Task: give the experimental result for Ti0.27V0.73 (Im-3m, 298 K).
Answer: bulk modulus 138 GPa

Task: give the experimental result for FeAsS (P21/c, powder).
Answer: bulk modulus 123 GPa

Task: give the experimental result for Yb(MnSb)2 (P-3m1).
Answer: bulk modulus 42 GPa

Q: What bulk modulus has been measured for Ru (P63/mmc, powder, hcp, 300 K)?
A: 323 GPa.

Task: give the experimental result for Bi2Se3 (R-3m, powder, rhombohedral tetradymite, 300 K).
Answer: bulk modulus 53 GPa

Q: What bulk modulus has been measured for Sm2SrAl2O7 (I4/mmm, polycrystal)?
A: 160 GPa.

Q: What bulk modulus has been measured for ZnO (Fm-3m, powder, 300 K)?
A: 191 GPa.

Task: give the experimental result for ScB2 (P6/mmm, powder).
Answer: bulk modulus 196 GPa